Some typical values of the band gap are 2.5 eV for C14H14N2O2, 0.07 eV for YRuO3, 0 eV for LaO, 3.17 eV for CuAl0.75Ga0.25O2, 1.5 eV for CuFeO2 and 2.9 eV for Gd2InSbO7.